compound, source, unit cell
"Y2FeAl4Ge2 (I4/mmm, polycrystal)", experimental, a = 4.138 Å
"Pr2Rh2Ga (Cmce, powder, orthorhombic ordered La2Ni3-type, Cmca setting, 300 K)", experimental, "a = 5.869 Å, b = 9.607 Å, c = 7.464 Å"